CePtIn has no energy gap: it is a metal.

What is the energy gap of V₃Pt? It has none, as it is a metal.

GePt is a metal ($E_g$ = 0 eV).

PtSc has an energy gap of 0 eV. It is a metal.

The energy gap of Pt₅Th is 0 eV, as it is metallic.

CaPtIn₂ has an energy gap of 0 eV. It is a metal.

The energy gap of CaPtAs is 0 eV, as it is metallic.

It takes 1.33 eV to lift an electron across the energy gap of Rb₂PtI₆.

Pr₅Si₃ is metallic, so its energy gap is 0 eV.

Pr is a metallic conductor, and has no energy gap.